CsI has a 6.2 eV gap.

Pb2.8SBr1.8I1.9 is a semiconductor whose gap is 2.29 eV.

It takes 3.38 eV to lift an electron across the gap of Cs₄PbI₆.

BiOBr0.375I0.625 exhibits a gap of 1.76 eV.

Nb₃Se₁₂I exhibits a gap of 0.2 eV.

Cs2SnI5.28Br0.72 has a 1.29 eV gap.

For NaAu(IO₃)₄, the gap is 2.6 eV.

For Bi₄BrI₃O₄, Eg = 1.78 eV.

ZrI₂ is characterized by a gap of around 0.1 eV.

Take the gap of Cs₂TiI₆ to be 1.02 eV.